| Compound | $E_g$ (eV) |
|---|---|
| Rb3Cu8S6 | 0 |
| Cu6PS5Cl | 2.22 |
| Sc2S3 | 2.8 |
| MnGa2S4 | 3.47 |